Table 9. Energy gap of some solids
Material	Eg (eV)
Te2P2O9	4.3
Ca2P2O7	8.3